With a band gap of about 1.45 eV, CuSe₂Cl is a semiconductor.

PrLuSe₃ is a semiconductor whose band gap is approximately 1.56 eV.